C8H22N2OBi2I8
Band gap: 1.91 eV

LaOBiS2
Band gap: 1.0 eV

Bi5O7I
Band gap: 2.59 eV

Cs3Sb0.26Bi1.74Cl9
Band gap: 2.95 eV

Bi4Br3IO4
Band gap: 2.02 eV

SrBiClO2
Band gap: 3.5 eV